Gap
- Os: 0 eV
- OsSi₂: 1.4 eV
- Cd₂Os₂O₇: 0.08 eV
- NdOs₄Sb₁₂: 0 eV
- Ca₂Os₂O₇: 0.24 eV
- OsS₂: 2.0 eV
- OsZr: 0 eV
- OsP₂: 1.2 eV
- OsSi: 0.34 eV
- NaOsO₃: 0.1 eV